Reported measurements

| formula | value [muB per Mn atom], experimental |
|---|---|
| AlNi3 (Pm-3m, polycrystal): Ordered moment per Mn atom in Ni3Al with 30% of the Al replaced by Mn, from the 0 K spontaneous magnetisation after taking off an assumed 0.14 muB per Ni | 3.3 |
| Mn2GaCo (F-43m, film, 295 K): Spin moment of Mn averaged over its two antiparallel sites (positive is parallel to the net magnetisation) at room temperature in a Mn2CoGa (001) film under small biaxial tensile strain (out-of-plane lattice parameter 5.81 Å against 5.86 Å in bulk) | 0.47 |
| SiC (P63mc, 6-layer polytype): Magnetic moment per Mn atom in 6H-SiC implanted with 1e16 Mn ions per cm2 (80 keV, 365 degC); only part of the Mn is on Si sites, and implantation vacancies are thought to contribute | 1.7 |